Q: What refractive index has been measured for PrScO3 (Pnma, film, at 400 nm)?
A: 2.1.

Q: What refractive index has been measured for AgCN (R3m, at 589 nm, in the basal plane)?
A: 1.7.